The band gap is 0 eV for iron arsenide and 0.9 eV for iron diselenide (FeSe2).